Zr5Sb3 is a metallic conductor, and has no band gap.

What is the band gap of Zr4Al3? It has none, as it is a metal.

KZrCuS3 has a 1.4 eV band gap.

Zr2Fe has no band gap: it is a metal.

Another example is barium zirconium sulfide (BaZrS3), with a band gap of 1.81 eV.

The band gap of zirconium ruthenium phosphide (ZrRuP) is 0 eV, as it is metallic.

For zirconium vanadate (ZrV2O7), $E_g$ = 2.05 eV.

Zr2Co is metallic, so its band gap is 0 eV.

Bismuth zirconate is characterized by a band gap of 2.27 eV.

The band gap in zirconium triselenide amounts to about 1.1 eV.